The conduction band of Cu0.645Ga0.615Ge0.38S2 lies 2.28 eV above its valence band. For gadolinium gallium garnet, the band gap is about 5.7 eV. Ga2Se3 (sphalerite) exhibits a band gap of around 1.98 eV. What is the band gap of vanadium-gallium? It has none, as it is a metal. Gallium(III) antimonide exhibits a band gap of around 0.7 eV. GaNb4S8 has a band gap of about 0.13 eV. The band gap of BGGSe (BaGa2GeSe6) is 2.22 eV. The accepted value for the band gap of cadmium iron oxide (CdFe2O4) is 2.3 eV. $E_g$(FeC2(SN)2) = 3.2 eV. Iron(II) niobate's band gap is 2.08 eV.